BiRu is a metal, with no bandgap. SrBi2Ta2O9 exhibits a bandgap of 4.0 eV. What is the bandgap of Bi3TiNbO9? It is around 3.1 eV. It takes 2.8 eV to lift an electron across the bandgap of Bi3O4Cl. Take the bandgap of Bi2ClIO2 to be around 1.86 eV. Bi6Tl3 is a metal (E_g = 0 eV). The bandgap of Pd3Bi2Se2 is 0 eV, as it is metallic. For Bi2ZnOB2O6, E_g = 3.03 eV. SrBiClO2 is known to have a bandgap of about 3.5 eV. C18H42Bi2I9N3 is a semiconductor with a bandgap of 2.02 eV.